WB2 is a metal ($E_g$ = 0 eV). Zn2BHO4 is known to have a band gap of 5.33 eV. BTa2 is metallic, so its band gap is 0 eV. Co2B is a metallic conductor, and has no band gap. K3Ta3B2O12 has a band gap of about 4.0 eV. LuOs3B2 has a band gap of 0 eV. It is a metal.